| Material | Forbidden gap (eV) |
|---|---|
| SrGeOSe₂ | 3.16 |
| lithium thiogermanate (Li₄GeS₄) | 4.13 |
| germanium arsenide | 0.8 |
| BGGSe (BaGa₂GeSe₆) | 2.22 |